CoSn is a metal, with no bandgap.

What is the bandgap of CsSnBr0.99Cl2.01? It is 2.42 eV.

The valence and conduction bands of AgInSnSe4 are separated by about 0.94 eV.

For K2Ag2SnSe4, Eg = 1.8 eV.

Consider Li2NiSn3S8, which has a bandgap of about 1.35 eV.

K2Hg3Sn2S8 is a semiconductor. Its bandgap is 2.4 eV.